Nb₃Br₈
Band-gap energy: 0.37 eV

NdOs₄Sb₁₂
Band-gap energy: 0 eV

Nd₂O₃
Band-gap energy: 4.6 eV

Nd₄(GeS₄)₃
Band-gap energy: 2.62 eV

NdVO₄ (zircon)
Band-gap energy: 3.72 eV

NdFeO₃
Band-gap energy: 2.06 eV

Nd₂SO₂
Band-gap energy: 4.28 eV

Nd
Band-gap energy: 0 eV

NdTe₂
Band-gap energy: 0.48 eV

RbNdTa₂O₇
Band-gap energy: 4.54 eV